Laboratory data

Mn2FeSbO6 (P21/c) by measurement -> unit cell a = 5.234 Å, b = 5.389 Å
CsCuC2 (P42/mmc, powder) by measurement -> unit cell a = 4.941 Å
In0.784Sn0.188Pd3.028 (I4/mmm) by measurement -> unit cell a = 4.114 Å, c = 7.434 Å
LiB3O5 (Pna21, 223 K) by measurement -> unit cell a = 8.446 Å, b = 7.375 Å, c = 5.175 Å, 8.95 Å³ per atom
Ho3Si3O10F (P21/c) by measurement -> unit cell 12.30 Å³ per atom
CuFe0.333Cr0.667O2 (R-3m, 3-layer polytype) by measurement -> unit cell a = 2.994 Å
Na2PH11O8 (Pmn21) by measurement -> unit cell a = 7.19 Å, b = 6.447 Å, c = 9.23 Å, 9.72 Å³ per atom
RbBi3S5 (Pnnm) by measurement -> unit cell a = 12.902 Å, b = 18.478 Å, c = 4.161 Å, 27.56 Å³ per atom
ZnH22C2S2N2O14 (P21/c, 293 K) by measurement -> unit cell 8.72 Å³ per atom
Ni3V2O8 (Cmce, powder, 299 K) by measurement -> unit cell a = 5.932 Å, b = 11.385 Å, c = 8.239 Å
NbAgSe2O7 (Cmcm, 295 K) by measurement -> unit cell b = 7.792 Å
TbI3 (R-3, powder) by measurement -> unit cell a = 7.526 Å
K (Im-3m, 66 K) by measurement -> unit cell a = 5.236 Å, 71.77 Å³ per atom
Na2MoC3SeN3 (I41/amd, 110 K) by measurement -> unit cell a = 15.362 Å, c = 11.055 Å, 16.31 Å³ per atom
Mn3Al9Si (P63/mmc) by measurement -> unit cell a = 7.513 Å, c = 7.745 Å
AuPd (Fm-3m) by measurement -> unit cell a = 3.98 Å